Values from experiment

compound & method & standard entropy [J/(mol K)] \\
\hline
FeCl3 (R-3, 298.15 K) & experiment & 147.8 \\
NaCl (Fm-3m, 298.15 K) & experiment & 72.1 \\
EuO (Fm-3m, 298.15 K) & experiment & 83.6 \\
B (R-3m, 298.15 K) & experiment & 5.9 \\
Fe2SiO4 (Fd-3m, 298 K) & experiment & 140.2 \\
Au2S (Pn-3m, 298.15 K) & experiment & 139.2 \\
SiO2 (P42/mnm, polycrystal, 298.15 K) & experiment & 24 \\
TiO2 (I41/amd, 298.15 K) & experiment & 49.89 \\
Bi2Te (P-3m1, powder, 298 K) & experiment & 173 \\
WO3 (P21/c, 298.15 K) & experiment & 75.92 \\
KIO3 (P1, 298.15 K) & experiment & 152 \\
GaP (F-43m, 298.15 K) & experiment & 50.5 \\